UPS has a bandgap of 0 eV. It is a metal. The bandgap of MnU6 is 0 eV, as it is metallic.